The band gap is 3.0 eV for Pb2Ti4O9F2, 1.82 eV for TiSnO3, 0 eV for TiNi2Al and 0 eV for TiRh3.